Reported measurements

Task: give the experimental result for NbB2 (P6/mmm, polycrystal).
Answer: unit cell a = 3.112 Å, c = 3.255 Å

Task: give the experimental result for YH3 (P-3c1, film, 300 nm).
Answer: unit cell c = 6.612 Å